Cu3TbS3 has a 1.62 eV band gap.

The band gap in KB3P2S10 amounts to approximately 3.49 eV.

OsAsS is a semiconductor. Its band gap is approximately 1.3 eV.

The band gap of SrGeOS2 is 3.9 eV.